The forbidden gap in Ba2CoO2Ag2Se2 amounts to 1.49 eV.

The forbidden gap in Ba2WO5 amounts to 3.9 eV.